Li₂Ti₆O₁₃ possesses a forbidden gap of 3.52 eV.

Lu0.5Nd0.5VO4 has a forbidden gap of 3.65 eV.

Going from SmInO₃ to Gd₃Sc₂Ga₃O₁₂, the forbidden gap rises from 4.12 eV to 6.4 eV.